Bandgap
- Mn0.5Cd0.5S: 2.24 eV
- AgBi₃S₅: 0.6 eV
- PbSnS₂: 1.05 eV
- AgIn₅S₈: 1.8 eV
- CsYbZnS₃: 2.61 eV
- Cu2GeS1.2Se1.8: 1.26 eV